Experimental results

formula	formation enthalpy (experimental) [kJ/mol]
UN1.466 (P-3m1, 298.15 K)	-362.8